Cs3Sb1.48Bi0.52Cl9 is a semiconductor with a band gap of 2.83 eV. Cs3Bi1.6Sb0.4Br9 is a semiconductor. Its band gap is 2.52 eV.